How wide is the band gap in K2Ag2SnSe4? It's around 1.8 eV.

La5Ti2AgS5O7 is a semiconductor whose band gap is 2.2 eV.

AgMg is a metal, with no band gap.

AgF is a semiconductor with a band gap of approximately 2.8 eV.

AgCrSe2 has a 0.5 eV band gap.

What is the band gap of AgGa0.5In0.5Se2? It is approximately 1.4 eV.